Lanthanum trifluoride has a band gap of 9.7 eV. Barium magnesium fluoride (BaMgF4) is an insulator with a band gap of around 9.5 eV.